Some typical values of the band gap are 0 eV for SrCr2As2, 0 eV for CrAs, 0 eV for CrSb and 2.98 eV for Cs4MnSb2Cl12.